YTaN2O
Bandgap: 2.1 eV

CaZn2N2
Bandgap: 1.9 eV